CuS (P63/mmc) by measurement -> unit cell a = 3.794 Å, c = 16.341 Å, 16.97 Å³ per atom
Na1.16In1.18Sb0.66O4 (Pnma, 298 K) by measurement -> unit cell b = 3.168 Å
ZnGa1.99Cr0.01O4 (Fd-3m, doped, normal spinel, 300 K) by measurement -> unit cell a = 8.333 Å
VAg2PO6 (C2/m) by measurement -> unit cell 12.33 Å³ per atom
GdPb3 (Pm-3m) by measurement -> unit cell a = 4.828 Å, 28.13 Å³ per atom
ErRh2Si2 (I4/mmm, powder) by measurement -> unit cell a = 4.025 Å
UCu5 (F-43m) by measurement -> unit cell a = 7.04 Å
CeCdNi4 (F-43m) by measurement -> unit cell a = 7.069 Å, 14.72 Å³ per atom
Er0.25Y0.75FeO3 (Pnma, 295 K) by measurement -> unit cell c = 5.281 Å
Co3Sn2S2 (R-3m, powder, 295 K) by measurement -> unit cell a = 5.37 Å, c = 13.193 Å
C4H4FeN4O2S (P-1, 183 K) by measurement -> unit cell 12.20 Å³ per atom
Cu3Se2Cl2O6 (C2/m, 292 K) by measurement -> unit cell 15.19 Å³ per atom
HoSi2Rh2 (I4/mmm) by measurement -> unit cell a = 4.015 Å, c = 9.89 Å, 15.94 Å³ per atom
Ba2GdInSe5 (Cmc21, 153 K) by measurement -> unit cell a = 4.269 Å, b = 18.79 Å, c = 13.269 Å, 29.57 Å³ per atom
DyHO (F-43m, powder, 295 K) by measurement -> unit cell a = 5.309 Å
KNa2LiTi2Fe2Si8O24 (Cc) by measurement -> unit cell 11.68 Å³ per atom
CuP2 (P21/c, film) by measurement -> unit cell a = 5.8 Å, b = 4.82 Å, c = 7.53 Å
Pr4Fe2InGe4 (C2/m, 173 K) by measurement -> unit cell a = 16.009 Å, b = 4.324 Å, c = 7.228 Å
AgGaS2 (Pna21, nanostructure) by measurement -> unit cell a = 6.577 Å, b = 8.066 Å, c = 6.451 Å
Li2Eu1.86Nb3O10 (I4/mmm, 293 K) by measurement -> unit cell a = 3.935 Å, c = 26.879 Å
C18H12AuS12 (P-1, 300 K) by measurement -> unit cell 13.08 Å³ per atom
C12H12Br2CdN2O2 (P-1, 296 K) by measurement -> unit cell 10.56 Å³ per atom
FeSi2 (P4/mmm) by measurement -> unit cell a = 2.696 Å, c = 5.147 Å, 12.47 Å³ per atom
Co4Nb2O9 (P-3c1, powder, 295 K) by measurement -> unit cell a = 5.169 Å, c = 14.127 Å